Band-gap energy
- CuGa0.75In0.25Se2: 1.46 eV
- Ag0.5Ga0.5Ge0.5Se2: 1.86 eV
- Cs₂Ga₂Se₅: 2.08 eV
- ZrSSe: 1.46 eV
- AgGaSnSe₄: 1.7 eV
- GaSe0.7Te0.3: 1.79 eV
- AgPbBiSe₃: 0.48 eV
- AgGaSe₂: 1.8 eV
- SbSeBr: 1.84 eV
- SnS1.4Se0.6: 1.65 eV